The band gap in Li2CoSn3S8 amounts to 1.36 eV. Tin sesquisulfide (Sn2S3) is a semiconductor with a band gap of 1.1 eV. Going from Pb0.97Sn0.03Se to Li2MnSnSe4, the band gap rises from 0.24 eV to 2.03 eV. The conduction band of Ga2Sn2S5 lies 2.14 eV above its valence band. Ni3Sn is a metallic conductor, and has no band gap. Going from Ag2SnSe3 to Ba8Sn4S15, the band gap rises from 0.81 eV to 2.31 eV. The band gap of AuSn2 is 0 eV, as it is metallic. The band gap of Ca3Ir4Sn13 is 0 eV, as it is metallic.